[measured] PrFe2Ge2 (I4/mmm, of the Pr moments, by magnetisation, heat capacity and resistivity, on a single crystal, for Pr): Néel temperature = 14.6 K